Reported measurements

Measurements on V3Si (Pm-3n, by ultrasound) yield a longitudinal speed of sound of 7.12 km/s.

Measurements on SnO2 (P42/mnm) yield a longitudinal speed of sound of 7.046 km/s.

Measurements on Cu2.94Ag0.06SbSe4 (I-42m, 95.7% dense, 295 K) yield a longitudinal speed of sound of 3.896 km/s.

Measurements on W (Im-3m, 298 K) yield a longitudinal speed of sound of 5.233 km/s.

Measurements on RbBr (Fm-3m, at 298 K) yield a longitudinal speed of sound of 2.59 km/s.

By experiment, one obtains for GdScO3 (Pnma, averaged as for a polycrystal, from the elastic constants) a longitudinal speed of sound of 6.57 km/s.

Measurements on Si3N3.71O0.22 (Fd-3m) yield a longitudinal speed of sound of 12.55 km/s.

Measurements on Bi2Te3 (R-3m, polycrystal, 300 K) yield a longitudinal speed of sound of 2.8 km/s.